Bandgap
- La4InSbS9: 2.07 eV
- Cs4CuSb2Cl12: 1.0 eV
- Ag3Sb: 0 eV
- Na2CuSbS3: 1.8 eV